Task: give the experimental result for CoAl0.2Fe1.8O4 (Fd-3m).
Answer: unit cell a = 8.35 Å

Task: give the experimental result for Hf0.2Zr0.8C0.96 (Fm-3m).
Answer: unit cell a = 4.69 Å

Q: What unit cell has been measured for FePS3 (C2/m)?
A: a = 5.94 Å, b = 10.26 Å.

Q: What unit cell has been measured for Ca3Fe2Si3O12 (Ia-3d, 293 K)?
A: a = 12.06 Å, 11.0 Å³ per atom.

Task: give the experimental result for Mn3NiN (Pm-3m, 295 K).
Answer: unit cell a = 3.89 Å

Task: give the experimental result for Ba3NaRuO6 (R-3c).
Answer: unit cell a = 10.11 Å, c = 11.87 Å, 15.9 Å³ per atom

Q: What unit cell has been measured for PbVO3Cl (Pnma, 153 K)?
A: a = 10.02 Å, b = 5.29 Å, c = 7.17 Å.

Q: What unit cell has been measured for CeNi (Cmcm, powder, 298 K)?
A: a = 3.77 Å, b = 10.53 Å, c = 4.37 Å.

Task: give the experimental result for Hf3B2Ir5 (P4/mbm).
Answer: unit cell a = 9.26 Å, c = 3.32 Å, 14.2 Å³ per atom

Task: give the experimental result for ThNi2B2C (I4/mmm, polycrystal).
Answer: unit cell a = 3.7 Å, c = 10.19 Å

Q: What unit cell has been measured for H5C2NO2 (P21/c, 298 K)?
A: 8.6 Å³ per atom.

Q: What unit cell has been measured for Mo0.5Ta0.5Se2 (R3m, 3-layer polytype)?
A: a = 3.37 Å, c = 19.13 Å.

Q: What unit cell has been measured for EuPtSb (Pnma, powder)?
A: a = 7.6 Å, b = 4.65 Å, c = 7.91 Å.

Task: give the experimental result for NiH12C2S2N6 (C2/m).
Answer: unit cell 10.9 Å³ per atom

Task: give the experimental result for CuC2N4H3S (P21/c, 293 K).
Answer: unit cell 10.9 Å³ per atom

Q: What unit cell has been measured for Fe2C (Pnnm, nanostructure)?
A: c = 2.83 Å.

Q: What unit cell has been measured for Rb2AgI3 (Pnma)?
A: a = 10.26 Å, b = 4.89 Å, c = 20.06 Å, 41.9 Å³ per atom.

Q: What unit cell has been measured for Er (P63/mmc)?
A: c = 5.59 Å.

Task: give the experimental result for RbC8 (Fddd).
Answer: unit cell a = 4.93 Å, b = 8.53 Å, c = 22.47 Å

Task: give the experimental result for ZrPbO3 (Amm2).
Answer: unit cell a = 4.13 Å, b = 5.89 Å, c = 5.9 Å, 14.4 Å³ per atom

Q: What unit cell has been measured for BaH6C2SNO5 (P-1, 293 K)?
A: 12.6 Å³ per atom.

Task: give the experimental result for AgGaSe2 (I-42d).
Answer: unit cell a = 5.99 Å, c = 10.88 Å

Task: give the experimental result for InBO3 (R-3c, 296 K).
Answer: unit cell a = 4.82 Å, c = 15.44 Å, 10.4 Å³ per atom

Task: give the experimental result for NdRh2Si2 (I4/mmm, powder).
Answer: unit cell a = 4.06 Å

Task: give the experimental result for BHO2 (P21/c, 295 K).
Answer: unit cell b = 8.84 Å

Q: What unit cell has been measured for CHON2 (P21/c, 100 K)?
A: 10.5 Å³ per atom.

Task: give the experimental result for In3Sn (I4/mmm).
Answer: unit cell a = 3.47 Å, c = 4.39 Å

Q: What unit cell has been measured for TbFeO3 (Pnma, orthorhombic perovskite, Pbnm setting, 300 K)?
A: a = 5.33 Å, b = 5.6 Å, c = 7.65 Å.

Q: What unit cell has been measured for C4H9O2NS (P-1, 175 K)?
A: 8.8 Å³ per atom.

Task: give the experimental result for ScGa2 (Imma).
Answer: unit cell a = 4.14 Å, b = 6.61 Å, c = 7.91 Å, 18.1 Å³ per atom

Task: give the experimental result for Nb3Te4 (P63/m).
Answer: unit cell a = 10.67 Å, c = 3.65 Å, 25.7 Å³ per atom

Q: What unit cell has been measured for SnTe0.73Se0.27 (Fm-3m, rock salt (NaCl type), 150 K)?
A: a = 6.16 Å.